The band gap is 0 eV for Zr3Pb, 0 eV for Zr3Au, 1.4 eV for NaZrCuS3, 1.88 eV for BaHf0.45Zr0.55S3, 5.8 eV for ZrO2, 1.97 eV for BaZrN2, 0 eV for NiZr2, 0 eV for Zr3Al, 0 eV for RhZr and 0 eV for Ni5Zr.